The band gap is 1.35 eV for ZnGa₂Te₄, 1.28 eV for SbTeI, 0.9 eV for Cu0.68Ag0.3InTe2, 0.86 eV for HgIn₂Te₄, 1.78 eV for GaTe0.6Se0.4, 1.52 eV for Te₃Cl₂, 1.2 eV for Ce₂Te₃, 0.21 eV for Sn1.03Te, 1.07 eV for Cs₂ZnGe₃Te₈ and 0 eV for Pt₃Te₄.